SrAl4 (I4/mmm): Wave vector eta of the incommensurate charge-density-wave lattice modulation q = (0, 0, eta) in SrAl4 with 20% of Sr replaced by Ba, up from 0.097 in undoped SrAl4 by measurement -> value 0.18 reciprocal lattice units (2 pi/c)
SrAl4 (I4/mmm): Wave vector eta of the incommensurate charge-density-wave modulation q = (0, 0, eta) with 45% of the Sr in SrAl4 replaced by Ba, raised from 0.097 in pure SrAl4 by measurement -> value 0.21 reciprocal lattice units (2 pi/c)